In the laboratory, GaN (P63mc, in a vacancy-related defect, by the paper's assignment, from 200 to 500 K, on a single crystal, for Ga) shows a positron lifetime in a vacancy of 235 ps.